- CsSmGeSe4 (P212121): band gap (experimental) 2.2 eV
- SrS (Fm-3m): band gap (experimental) 4.1 eV
- Mg0.37Zn0.63O (P63mc, near-band-edge photoluminescence (Stokes shift 125 meV)): band gap (experimental) 4.11 eV
- In0.25Ga0.75N (P63mc, wurtzite, spectroscopic ellipsometry): band gap (experimental) 2.71 eV
- PbTe (Fm-3m, film, infrared optical measurement, 300 K): band gap (experimental) 0.31 eV
- In0.53Ga0.37Al0.1As (F-43m, zincblende, photoluminescence): band gap (experimental) 0.91 eV
- Cs2AgBiBr6 (Fm-3m, cubic double perovskite, UV-visible absorption, 300 K): band gap (experimental) 2.12 eV
- Pb0.6Bi1.4O2Cl1.4 (I4/mmm, nanostructure, 3.2 nm, tetragonal layered oxychloride, UV-vis diffuse reflectance): band gap (experimental) 2.82 eV